La(FeP)₂
Band gap: 0 eV

indium(III) phosphide (InP)
Band gap: 1.35 eV

Mg₃Pb₃TeP₂O₁₄
Band gap: 4.96 eV

potassium pentadecaphosphide
Band gap: 1.8 eV